BaPrCuS₃
Bandgap: 2.1 eV

CsBiGeS₄
Bandgap: 2.28 eV

Na₂ZnSn₂S₆
Bandgap: 2.71 eV

GaS0.37Se0.63
Bandgap: 2.24 eV